Table 6. Band gap of some solids
Material	$E_g$ (eV)
Tl₂TeBr₆	2.06
InSb₂Se₄Br	1.35
C₃₀H₃₈N₂O₂S₂	2.52
ScNi₂B₂C	0
C₁₀H₈	5.0
C₈H₂₂N₂OBi₂I₈	1.91
Cr₂GaC	0
Y₂FeC₄	0
C₁₄H₁₀	3.9
C₄H₈N₂O₃	4.95